Bandgap
- NbSe₃: 0 eV
- Lu₃NbO₇: 3.8 eV
- FeNb₂O₆: 2.08 eV
- Nb₃Cl₈: 1.12 eV
- Sr₅Nb₄O₁₅: 4.04 eV
- NbBe₁₂: 0 eV